| Compound | Band-gap energy (eV) |
|---|---|
| Sc₂O₃ | 6.0 |
| ScNbO₄ | 4.8 |
| Sr₂ScO₃F | 5.38 |
| ScCuCa0.01O2 | 3.91 |